Bi3SbO7's band gap is 2.71 eV.

Another example is Pb9Sb8S21, with a band gap of 1.5 eV.

The band gap is 1.0 eV in K2CsSb, against 0.3 eV in ruthenium diantimonide.